Measured properties

SrCl2 (Fm-3m, 195 K) | experimental | mean speed of sound 2.5 km/s
ZrSiO4 (I41/amd) | experimental | mean speed of sound 5.4 km/s
LaAl0.25Ni4.75 (P6/mmm, 3 K) | experimental | mean speed of sound 3.1 km/s
YbMg2Bi2 (P-3m1, polycrystal, 95% dense, 295 K) | experimental | mean speed of sound 2 km/s
InGeTe3 (R-3, polycrystal) | experimental | mean speed of sound 1.6 km/s